Mg(ScS2)2
Band gap: 3.0 eV

magnesium silicide (Mg2Si)
Band gap: 0.78 eV

barium magnesium fluoride (BaMgF4)
Band gap: 9.5 eV

magnesium tantalate
Band gap: 4.28 eV

HgMg2
Band gap: 0 eV

Hg2Mg
Band gap: 0 eV